For ZnAl2Se4, the band gap is around 3.5 eV.

The conduction band of Si2Al4O4N4 lies approximately 5.0 eV above its valence band.